The bandgap in Pb3P2S8 amounts to 2.4 eV.

The conduction band of GaAs0.6P0.4 lies 1.91 eV above its valence band.

How wide is the bandgap in CeZn3P3? It's approximately 0.37 eV.

The valence and conduction bands of LaPO4 are separated by about 8.7 eV.

KSrPS4 has a 3.92 eV bandgap.

What is the bandgap of LiEuPSe4? It is approximately 2.0 eV.

Mo4P3 is a metal, with no bandgap.

Co(SiP)3 is characterized by a bandgap of approximately 1.46 eV.

The bandgap of InAs0.76P0.24 (0.61 eV) is narrower than that of Al0.25Ga0.25In0.5P (2.25 eV).